Measured properties

| composition | value [at.% Si], measured |
|---|---|
| Ni (Fm-3m): Critical Si concentration in fcc Ni above which ferromagnetism disappears; an approximate figure that the source gives jointly for Si, Cr, Mo and Re solutes, from the fall of moment and Curie temperature in alloys with 0 to 15 at.% solute | 13 |